The conduction band of KSrPS₄ lies approximately 3.92 eV above its valence band.

Consider GaAs0.6P0.4, which has a bandgap of approximately 1.91 eV.

Zn₃P₂ is characterized by a bandgap of approximately 1.5 eV.

ScV0.6P0.4O4 has a 3.2 eV bandgap.

Cs₂MnP₂Se₆ is a semiconductor with a bandgap of about 2.19 eV.

ZnP₂ (P41212) exhibits a bandgap of 2.21 eV.